Tl2Sn2S5
Gap: 1.17 eV

Na6Cd7S10
Gap: 2.62 eV

In2FeS4
Gap: 1.38 eV

Cu3TbS3
Gap: 1.62 eV